The band gap is 0 eV for U3Sb4Rh3, 0 eV for YbFe4Sb12, 0.08 eV for Ce3Pt3Sb4 and 2.83 eV for Cs3Sb0.96Bi1.04Cl9.